CoSc is a metal, with no band gap. It takes 1.63 eV to lift an electron across the band gap of EuScCuS₃.